Cu2.03Zn1.04Ge0.66Si0.31Se4 is a semiconductor with a band gap of about 1.47 eV.

The accepted value for the band gap of Eu2ZnGe2S6O is about 2.35 eV.

SrCdGeS4 exhibits a band gap of about 2.6 eV.

GeSe is characterized by a band gap of about 1.16 eV.

Another example is SrIr4In2Ge4, with a band gap of approximately 0.25 eV.

The band gap in Mg2Ge0.2Si0.8 amounts to approximately 0.79 eV.